Te2Br (E_g = 0.6 eV) is a semiconductor.

RbSn2Br5 is known to have a band gap of approximately 3.08 eV.

CsSnBr0.99Cl2.01 has a band gap of 2.42 eV.

Going from Cs2Sn2IBr5 to CsBr, the band gap rises from 1.71 eV to 7.3 eV.

Take the band gap of Cs2TiBr2I4 to be 1.04 eV.